The energy gap is 0 eV for NiHf2, 4.0 eV for La2NiO4, 4.05 eV for Sr2Ni0.2Zn0.8TeO6, 2.2 eV for nickel(II) niobate (NiNb2O6), 0 eV for TiNi2Sn, 0 eV for NiTi, 0 eV for Ni21Zr8, 0 eV for CoNi2S4, 1.1 eV for copper nickel tin selenide (Cu2NiSnSe4) and 0 eV for CeAl4Ni.